Cr2B5 is a metal (E_g = 0 eV). It takes 0.4 eV to lift an electron across the gap of chromium silicon telluride (CrSiTe3). The conduction band of chromium(III) oxide chloride (CrOCl) lies approximately 2.8 eV above its valence band. The conduction band of YCrB4 lies approximately 0.2 eV above its valence band.